Cd0.97Be0.03Te
Energy gap: 1.61 eV

CsCdGdSe3
Energy gap: 2.6 eV